Going from TlSbP2Se6 to SiP, the band gap rises from 1.68 eV to 1.71 eV.

It takes 2.46 eV to lift an electron across the band gap of K2Ce(PO4)2.

FeP2 is a narrow-gap material. Its band gap is 0.37 eV.

For BaCd2P2, $E_g$ = 1.46 eV.

Consider As0.72P0.28, which has a band gap of 0.17 eV.